The energy gap in In0.91Ga0.09As amounts to approximately 0.47 eV.

CuIn5Te8 has a 0.94 eV energy gap.